Table 8. Band gap of some solids
Material	$E_g$ (eV)
RhAsS	1.2
As0.19P0.81	0.2